The bandgap of Pb0.85Sn0.15Te is 0.11 eV. PtSn4 is a metal, with no bandgap. The valence and conduction bands of Li2CoSn3S8 are separated by approximately 1.36 eV. LaRuSn3 is a metallic conductor, and has no bandgap.